formula, source, linear thermal expansion coefficient [10⁻⁶/K]
"Hf2SeC (P63/mmc, polycrystal, in the basal plane, 295 to 873 K)", measured, 9.7
"MnO2 (P42/mnm, powder, in the basal plane, 298 to 673 K)", measured, 9.3
"Sm2O3 (C2/m, polycrystal, 298 to 1273 K)", measured, 11
"LiInSe2 (Pna21, powder, 303 to 703 K)", measured, 10